Table 2. Energy gap of some solids
Material	$E_g$ (eV)
Mn₂Ga₂S₅	1.58
LiGa₂Ir	0
ScGa₃	0
TlGaSnSe₄	1.95
CuAl0.5Ga0.5Se2	2.21
Ga₂Se₃ (sphalerite)	1.98
Ga0.25Al0.75As	2.0
Ga0.995B0.005Se	1.96
Rh₂Ga₉	0
HgGaInS₄	2.41